What is the gap of Cd0.89Mn0.11Te? It is 1.75 eV. The gap of Ti₄MnBi₂ is 0 eV, as it is metallic. What is the gap of Mn₂B? It has none, as it is a metal. For MnV₂O₆, E_g = 1.31 eV. It takes around 2.27 eV to lift an electron across the gap of MnPSe₃. NbMg₂ has a gap of 0 eV. It is a metal. CsMgI₃ has a gap of 4.8 eV. How wide is the gap in Eu(MgBi)₂? It's 0.3 eV. MgB₂ is a metallic conductor, and has no gap. How wide is the gap in CaMg₂N₂? It's 3.2 eV.